Cu2EuGeSe4
Forbidden gap: 1.74 eV

CsCuPSe3
Forbidden gap: 2.44 eV

Cu2HgGeS4
Forbidden gap: 1.6 eV

CuTe2Br
Forbidden gap: 1.2 eV